How wide is the band gap in ZnBi12O20? It's 2.69 eV.

MgZn3Te4 is characterized by a band gap of around 2.4 eV.

For BaZnSnS4, Eg = 3.25 eV.

With a band gap of about 2.62 eV, Zn2In2S5 is a semiconductor.